Table 3. Band gap of some solids
Material	Eg (eV)
Cs3BAs2	1.8
CsPb2Cl1.77Br3.23	3.91
Cs3Bi	0.5
Cs3Sb2I9	2.04
CsPbBr0.6Cl2.4	2.79
Cs2SnCl2.68Br3.32	3.55
CsGaS3	2.78
Cs3Bi0.96Sb1.04Br9	2.47
Cs2SnCl4.25Br1.75	3.77
CsZn0.25W1.75O6	3.5